PrPt3Si is a metal, with no gap. With a gap of 0.64 eV, platinum(II) sulfide (PtS) is a semiconductor. What is the gap of NdPt3Si? It has none, as it is a metal. Au0.5Pt0.5 has a gap of 0 eV. It is a metal. For U2PtC2, the gap is zero. Pt3Y7 is a metallic conductor, and has no gap.